NaSnAsS4 is known to have an energy gap of 2.17 eV. The energy gap in RuSi0.5Ge0.5 amounts to around 0.2 eV. What is the energy gap of RuTe2? It is 0.25 eV. LaRu4Sb12 is a metal, with no energy gap. The valence and conduction bands of Sr(RuO3)2 are separated by 0.4 eV. With an energy gap of 0.11 eV, Li2RuO3 is a narrow-gap material.